Experimental results

TiPd (Pmma): Martensite start temperature (cubic B2 to orthorhombic B19, on cooling) of TiPd with 20% of the Ti replaced by Zr (10 at% Zr), lowered from 527 degC in undoped TiPd by measurement -> value 221 degC
La (Fm-3m, polycrystal): Transition temperature of lanthanum between the hexagonal (double hcp, P63/mmc) phase, stable below, and the fcc phase, stable above, at ambient pressure by measurement -> value 310 degC
Cu3Au (Pm-3m): Temperature at which the change from L12 (Pm-3m) Cu3Au I to the long-period antiphase superlattice Cu3Au II (period 18 cells) is complete on heating, in a gold-rich alloy with 31.6 at.% Au; Cu3Au II alone is stable from here to about 345 degC by measurement -> value 335 degC
Cd (P63/mmc): Critical temperature for chemical ordering of hcp Cd with 74.8 at.% of the Cd replaced by Mg: hexagonal Mg3Cd (D019) superlattice forms below it, disordered hcp solid solution above (the two coexist between 140 and 155 °C) by measurement -> value 155 degC
KBiS2 (R-3m, powder): Approximate K/Bi ordering temperature of KBiS2 on cooling at 7.5 °C/min: disordered rock salt (Fm-3m) orders into alternate K and Bi layers (R-3m), with a broad exothermic peak that lies below the 480 °C of the transition on heating by measurement -> value 405 degC
BaTiO3 (Amm2, powder): Temperature of the ferroelectric rhombohedral to ferroelectric orthorhombic (Amm2) transition with 20% of Ba replaced by Sr; lower than the -80 degC of undoped BaTiO3 in the same study by measurement -> value -90 degC
GaCuSe2 (I-42d, polycrystal): Cu/Ga order-disorder temperature of CuGaSe2: on heating, the ordered chalcopyrite phase turns into the cation-disordered sphalerite phase plus some liquid (DTA onset in an evacuated ampoule; melting follows at 1105 degC) by measurement -> value 1055 degC
BaTiO3 (Amm2, polycrystal): Ferroelectric Curie temperature (polar order lost at the tetragonal-to-cubic transition, above the orthorhombic range) with 2% of Ti replaced by Ru, down from 120 °C quoted for pure BaTiO3 by measurement -> value 90 degC